- Li7Sn2 (Cmmm, 200 K): Sn-Sn dumbbell bond length in Li-deficient Li7Sn2 with the Li 2a site fully vacant (Li6.5Sn2, 1 Li in 14 missing); shorter than with that site partly filled: value (experimental) 2.9838 A
- WO3 (P21/c, nanostructure, P21/n setting): Lattice constant c, in the P21/n setting, of monoclinic WO3 with nominal 1 mol% Zn (7.68 A undoped): value (experimental) 7.7 A
- ZnS (F-43m, 295 K): Zn-S nearest-neighbour bond length in zinc-blende Zn1-xCoxS with Co replacing up to 25% of the Zn; it stays the same within 0.005 A over that range of Co content: value (experimental) 2.344 A
- CaFe(SiO3)2 (C2/c, powder, 1.4 K): Fe-Fe distance within a chain (parallel spins) in the antiferromagnetic state at 1.4 K; magnetic ordering lengthens it, from 3.087 A at about 35 K, the Néel temperature: value (experimental) 3.101 A